Band gap
- U3Si: 0 eV
- SiHO0.14: 2.47 eV